| Compound | Eg (eV) |
|---|---|
| USbTe | 0 |
| AgTe3 | 0 |